PtBiSe has no band gap: it is a metal.

EuCdGeSe4 (Eg = 2.25 eV) is a semiconductor.

AgInSnSe4 and CsCdCeSe3 have band gaps of 0.94 and 2.4 eV, respectively.

For Li2HgGeSe4, Eg = 2.27 eV.

Consider Tl2SnSe3, which has a band gap of 1.3 eV.

It takes approximately 2.1 eV to lift an electron across the band gap of ZnCdSe2.

The accepted value for the band gap of Cu2.09Zn1.06Ge0.95Se4 is 1.31 eV.

For Ag2BaSnSe4, the band gap is 1.42 eV.

CdGa2Se4 is known to have a band gap of 2.43 eV.